Iron ditelluride ($E_g$ = 0.92 eV) is a semiconductor. PtTe has a bandgap of 0 eV. It is a metal. The accepted value for the bandgap of diindium tritelluride (In2Te3) is around 1.0 eV. For Pd1.25Te2, the bandgap is zero. Nickel ditelluride (NiTe2) is a metallic conductor, and has no bandgap. For zirconium pentatelluride, the bandgap is around 0.07 eV.